IrSi₃As₃ is known to have an energy gap of 1.2 eV.

For Cs₂Cr₃As₃, the energy gap is zero.

It takes 0.9 eV to lift an electron across the energy gap of ZnAs.

Take the energy gap of CdGeAs₂ to be around 0.53 eV.

It takes about 0.35 eV to lift an electron across the energy gap of CoAs₂.

AgHgAsS₃ is a semiconductor. Its energy gap is around 1.9 eV.